Gap
- manganese disulfide (MnS₂): 2.0 eV
- CaMnBi₂: 0 eV
- Mn₃SnC: 0 eV
- MnZn(GeN₂)₂: 2.6 eV
- Mn₃Pt: 0 eV
- Cu₂MnAl: 0 eV